Ba4Ga4SnSe12 possesses a gap of about 2.16 eV.

SrSnP has a gap of 0 eV. It is a metal.

What is the gap of BaZnSnSe4? It is approximately 1.88 eV.

With a gap of 2.3 eV, KInSnS4 is a semiconductor.